Table 2. Gap of some solids
Material	Eg (eV)
PdP2	0.65
SrPd3O4	0.22